In the laboratory, RbBr (Fm-3m) shows a unit cell of a = 6.86 Å, 40.3 Å³ per atom. In the laboratory, Na2CdH4S2O10 (P21/c) shows a unit cell of 10.8 Å³ per atom. In the laboratory, Na3Ca3InP4 (P63mc, 200 K) shows a unit cell of a = 9.36 Å, c = 7.15 Å, 24.6 Å³ per atom. According to lab measurements, Lu4CdPt (F-43m, powder) has a unit cell of a = 13.34 Å. In the laboratory, Rb2Ni3S4 (Fmmm) shows a unit cell of a = 5.86 Å, b = 9.94 Å, c = 13.76 Å. According to lab measurements, Sn4.008P2.92 (R-3m) has a unit cell of a = 3.96 Å, c = 35.3 Å. In the laboratory, BaZrO3 (Pm-3m, powder, cubic perovskite) shows a unit cell of a = 4.19 Å. In the laboratory, C10H10IN3O3 (P-1, 173 K) shows a unit cell of a = 7.09 Å, b = 7.46 Å, c = 13.54 Å.